Band gap
- Mg₂GeSe₄: 2.02 eV
- MgBr₂: 8.2 eV
- Na₂MnGe₂Se₆: 1.93 eV
- Mn₃Sn: 0 eV
- Cu₂MnGeS₄: 2.21 eV
- La₂MnNiO₆: 1.4 eV
- BiMn₂O₅: 1.2 eV
- MnSiN₂: 3.5 eV
- Lu₂NiMnO₆: 1.56 eV
- Mn(SbO₂)₂: 2.65 eV